Some typical values of the band gap are 2.5 eV for Al4SiC4 and 0 eV for Nb2AsC.